EuAgSeF is a semiconductor whose bandgap is 2.11 eV. The conduction band of Ag2S (monoclinic) lies 1.0 eV above its valence band. Ag2Mo2O7 (E_g = 2.63 eV) is a semiconductor. For AgGaSe2, the bandgap is 1.8 eV. The conduction band of Ag2SnTe3 lies about 0.08 eV above its valence band. The bandgap in Ag2ZrF2(SeO3)2 amounts to approximately 3.12 eV.